Table 3. Band gap of some solids
Material	E_g (eV)
AuMn	0
Mn3Ga	0
Mn15Si26	0.7
MnCN2	3.4
MnF2	9.0
Sr2MnGe2O7	3.5